Experimental results

| compound | unit cell, lab-measured |
|---|---|
| La5Sn3Br (P63/mcm) | a = 9.637 Å, c = 6.931 Å, 30.97 Å³ per atom |